Q: What unit cell has been measured for Na3Al0.7125Ga0.2375Cr0.05F6 (P21/c)?
A: a = 5.423 Å, b = 5.608 Å, c = 9.48 Å.

Task: give the experimental result for Ho2VFeO6 (Pnma).
Answer: unit cell a = 5.597 Å, b = 7.59 Å, c = 5.279 Å

Q: What unit cell has been measured for Pu5Ru3 (I4/mcm)?
A: a = 10.768 Å, c = 5.747 Å, 20.83 Å³ per atom.

Task: give the experimental result for FeNiMo3O8 (P63mc, powder, 295 K).
Answer: unit cell a = 5.766 Å, c = 9.909 Å

Q: What unit cell has been measured for LaTaN2O (C2/m)?
A: b = 8.06 Å.

Task: give the experimental result for Nd0.7Gd0.3AlO3 (Pnma, 295 K).
Answer: unit cell a = 5.291 Å

Q: What unit cell has been measured for ErTlPd (P-62m)?
A: a = 7.722 Å, c = 3.702 Å, 21.24 Å³ per atom.

Task: give the experimental result for Co2VGa (Fm-3m, powder, L2_1 cubic full Heusler, 300 K).
Answer: unit cell a = 5.783 Å

Q: What unit cell has been measured for C8H18Cl3FeN2O6 (C2, 293 K)?
A: 9.97 Å³ per atom.

Q: What unit cell has been measured for BaY2O4 (Pnma, powder)?
A: c = 12.113 Å.

Task: give the experimental result for KGaAs2O7 (P-1).
Answer: unit cell a = 6.271 Å, b = 6.376 Å, c = 8.169 Å

Task: give the experimental result for MoN (P63mc).
Answer: unit cell a = 5.737 Å, c = 5.619 Å, 10.01 Å³ per atom